| Compound | Bandgap (eV) |
|---|---|
| zinc rhodate (ZnRh2O4) | 2.2 |
| Ca0.98Mg0.02TiO3 | 3.44 |